Take the band gap of LaOBr to be 5.35 eV.

Ba0.75Sr1.25ZnWO6's band gap is approximately 3.58 eV.